Going from Na0.75Cu0.25In5S8 to Cu0.88Ga0.815Ge0.17S2, the gap rises from 1.85 eV to 2.15 eV.